Values from experiment

Task: give the experimental result for ThH6N2O10 (C2/c, 110 K).
Answer: unit cell 9.71 Å³ per atom

Q: What unit cell has been measured for Sn3Se5S (P-3m1)?
A: c = 6.08 Å.

Q: What unit cell has been measured for Mn0.75Fe0.25NiGe (P63/mmc)?
A: a = 4.07 Å, c = 5.29 Å.

Task: give the experimental result for Ti3Rh5 (Pbam).
Answer: unit cell a = 5.36 Å, b = 10.42 Å, c = 4.08 Å, 14.24 Å³ per atom

Q: What unit cell has been measured for Fe3Sn2 (R-3m)?
A: a = 5.34 Å, c = 19.8 Å.

Q: What unit cell has been measured for SmBr3 (Cmcm, powder)?
A: a = 4.045 Å, b = 12.68 Å, c = 9.116 Å.

Task: give the experimental result for C10H7IN2O (P-1, 293 K).
Answer: unit cell 12.58 Å³ per atom

Q: What unit cell has been measured for C8H7CoNO5 (P-1, 293 K)?
A: 9.56 Å³ per atom.

Q: What unit cell has been measured for SrC2 (C2/c)?
A: 19.25 Å³ per atom.

Q: What unit cell has been measured for C6H9N3O2 (P212121, 5 K)?
A: a = 5.15 Å, b = 7.19 Å, c = 18.85 Å.

Task: give the experimental result for InFeCo2 (Fm-3m).
Answer: unit cell a = 5.716 Å, 11.67 Å³ per atom

Task: give the experimental result for In6Ga2PtO8 (Fm-3m, powder).
Answer: unit cell a = 10.013 Å

Q: What unit cell has been measured for Mn(BiTe2)2 (R-3m, powder, 10 K)?
A: a = 4.309 Å, c = 40.679 Å.

Task: give the experimental result for TiCoSn (F-43m).
Answer: unit cell a = 6.009 Å, 18.08 Å³ per atom

Task: give the experimental result for C7H7NO6 (P21/c, 120 K).
Answer: unit cell a = 3.594 Å, b = 21.115 Å, c = 10.723 Å

Task: give the experimental result for LiCo0.981Ca0.019O2 (R-3m).
Answer: unit cell a = 2.817 Å, c = 14.068 Å

Q: What unit cell has been measured for Y2Be2GeO7 (P-421m)?
A: a = 7.399 Å, c = 4.797 Å, 10.94 Å³ per atom.

Q: What unit cell has been measured for Mn2SiS2Se2 (Pnma, olivine, orthorhombic, 300 K)?
A: a = 13 Å, b = 7.605 Å, c = 6.076 Å.

Q: What unit cell has been measured for C14H12N2O4 (P-1, 150 K)?
A: a = 3.804 Å, b = 8.874 Å, c = 9.876 Å.

Q: What unit cell has been measured for H9C3SN4O3 (P-1, 100 K)?
A: 9.19 Å³ per atom.

Q: What unit cell has been measured for CeSb (Fm-3m, powder)?
A: a = 6.42 Å.

Task: give the experimental result for Cr1.4Fe0.6O3 (R-3c).
Answer: unit cell a = 4.99 Å, c = 13.613 Å

Task: give the experimental result for C12H16Cl4N2Pd (C2/m, 173 K).
Answer: unit cell 11.72 Å³ per atom

Q: What unit cell has been measured for K2NiP2 (Cmcm)?
A: a = 6.43 Å, b = 13.648 Å, c = 5.644 Å, 24.76 Å³ per atom.